Some typical values of the band gap are 0 eV for RhMo, 1.2 eV for RhI3, 0 eV for GdRh3C, 0 eV for La3Rh4Pb13, 0 eV for LuRh2, 0 eV for La2Rh3Ge5, 0 eV for RhTa, 0.7 eV for RhTeCl, 0 eV for GeRh and 0 eV for Ce2RhIn8.